The bandgap is 3.25 eV for BaZnSnS4, 3.0 eV for MnPS3, 2.19 eV for Rb2TiCu2S4 and 3.7 eV for K2Zn3S4.